Table 1. Gap of some solids
Material	$E_g$ (eV)
Zn2In2S5	2.62
Ga0.85In0.15Se	1.89
Al1.04In0.96P2	2.3
In0.821Ga0.179As	0.54
Sr2InO3CuS	2.29
indium monotelluride (InTe)	0.22
Cd(InTe2)2	1.15
InSbSe3	1.1
CuCd2InSe4	1.05
Hg5In2Te8	0.7